V3In
Gap: 0 eV

V3Ir
Gap: 0 eV

YVO4
Gap: 3.7 eV

Cu3O4V
Gap: 1.17 eV

V3N
Gap: 0 eV

Sr3V2O8
Gap: 3.75 eV